Bandgap
- pentamolybdenum trisilicide: 0 eV
- Mo₃Re: 0 eV
- NaBiMo1.5W0.5O8: 3.13 eV
- Mo0.5Ru0.5: 0 eV
- sodium molybdate (Na₂MoO₄): 4.57 eV
- molybdenum (Mo): 0 eV